The accepted value for the bandgap of ZnCN2 is 4.32 eV. Take the bandgap of Zn2In2O5 to be about 2.9 eV. With a bandgap of around 2.61 eV, Zn0.92Cd0.08Se is a semiconductor. For Zn4B6O12Se, the bandgap is 4.42 eV. Na2ZnSe2 is a semiconductor. Its bandgap is around 2.9 eV. It takes 4.0 eV to lift an electron across the bandgap of Zn3WN4. Cu5Zn8 is a metal, with no bandgap. FeZnMo3O8 possesses a bandgap of 1.2 eV. Sr2Ni0.2Zn0.8TeO6 has a 4.05 eV bandgap. For Zn0.97Cd0.03Se, the bandgap is 2.66 eV.